Measured properties

C6H6O2NSCl (Cc, 299 K) by measurement -> unit cell 11.77 Å³ per atom
Fe6W6C (Fd-3m) by measurement -> unit cell a = 10.93 Å, 12.56 Å³ per atom
Cs2ZrCl6 (Fm-3m) by measurement -> unit cell a = 10.407 Å, 31.31 Å³ per atom
Sr2FeCuSO3 (P4/nmm, powder, 300 K) by measurement -> unit cell a = 3.902 Å, c = 15.644 Å
CsLuW2O8 (P2/c) by measurement -> unit cell 14.43 Å³ per atom
AlH3 (Fd-3m, powder) by measurement -> unit cell a = 9.004 Å
Cs2MoS3O (Pnma) by measurement -> unit cell a = 9.771 Å, b = 7.242 Å, c = 12.223 Å, 30.89 Å³ per atom
Li2CrCl4 (C2/c) by measurement -> unit cell 20.39 Å³ per atom
MnH6O3F3 (P21/c, 293 K) by measurement -> unit cell 9.83 Å³ per atom
La1.5Ba0.5NiO4 (I4/mmm) by measurement -> unit cell a = 3.842 Å, c = 12.86 Å
Ti3GeC2 (P63/mmc, powder) by measurement -> unit cell a = 3.087 Å
Yb2CdSb2 (Cmc21, 120 K) by measurement -> unit cell a = 4.618 Å, b = 17.418 Å, c = 7.178 Å, 28.87 Å³ per atom
Ca10Si3Pt7 (P63/mcm, 293 K) by measurement -> unit cell a = 8.774 Å, c = 13.826 Å, 23.04 Å³ per atom
LuP3O9 (Cc, 293 K) by measurement -> unit cell 14.19 Å³ per atom
NdTiO3 (Pnma, 290 K) by measurement -> unit cell a = 5.659 Å, b = 7.791 Å, c = 5.525 Å
Sr2VO3.92 (I4/mmm, 300 K) by measurement -> unit cell c = 12.555 Å
La2Hf0.2Zr1.8O7 (Fd-3m, 98.8% dense) by measurement -> unit cell a = 10.799 Å
BaY6Si3B6O24F2 (P3) by measurement -> unit cell a = 10.67 Å, c = 4.68 Å, 10.99 Å³ per atom
RbNiCl3 (P63/mmc, 20 K) by measurement -> unit cell a = 6.93 Å, c = 5.89 Å
Sr2RuO4 (I4/mmm) by measurement -> unit cell a = 3.887 Å, c = 12.747 Å, 13.75 Å³ per atom
ScRhGe (Pnma, powder) by measurement -> unit cell c = 7.404 Å
KNa3Al4Si4O16 (P63) by measurement -> unit cell a = 10.05 Å, c = 8.38 Å, 13.09 Å³ per atom
C5H10Cl3MoO2 (P-1, 100 K) by measurement -> unit cell 12.16 Å³ per atom
Hf2SC (P63/mmc, powder) by measurement -> unit cell a = 3.369 Å, c = 12.017 Å